| Compound | Eg (eV) |
|---|---|
| Pb₃Nb₄O₁₃ | 2.95 |
| PbSeO₃ | 3.17 |
| La₃WO₆Cl₃ | 3.84 |
| Tl₂O₃ | 1.4 |
| CuRhO₂ | 1.9 |
| GdFeO₃ | 2.21 |
| ZnTiO₃ | 3.1 |
| CaFeSeO (Pnma) | 1.83 |
| KTiAsO₅ | 3.29 |
| Rb₂LiVO₄ | 3.8 |